Experimental results

| formula | unit cell, lab-measured |
|---|---|
| PbCN2 (Pnma, powder) | a = 5.55 Å, b = 3.86 Å, c = 11.71 Å |
| Sr4Ru3O10 (Cmce) | a = 28.65 Å, b = 5.53 Å, c = 5.53 Å, 12.9 Å³ per atom |
| KB3H8 (Cmcm, 298 K) | a = 7.43 Å, b = 8.08 Å, c = 8.2 Å, 10.2 Å³ per atom |
| Gd(IO3)3 (P21/c, 297 K) | a = 7.14 Å |
| CdGeAs2 (I-42d, tetragonal chalcopyrite) | a = 5.95 Å, c = 11.22 Å |
| VCrO4 (C2/m, 293 K) | 11.7 Å³ per atom |
| SmPt2Si2 (P4/nmm, tetragonal CaBe2Ge2 type, 300 K) | a = 4.2 Å, c = 9.82 Å |
| Na2Li2B2O5 (Cmcm, 296 K) | a = 3.31 Å, b = 9.98 Å, c = 13.4 Å, 10.1 Å³ per atom |
| NiCN2 (P63/mmc, 293 K) | a = 3.15 Å |
| La0.6Pb0.4MnO3 (R-3c, 295 K) | a = 5.52 Å, c = 13.4 Å |
| Hf6Pd1.37Al5.63 (R-3m, W6Fe7 type, rhombohedral, hexagonal setting) | a = 5.3 Å, c = 29.04 Å |
| LuAl2 (Fd-3m, powder) | a = 7.74 Å |